Band gap
- Si6O3H6: 2.6 eV
- NH4Be2BO3F2: 8.12 eV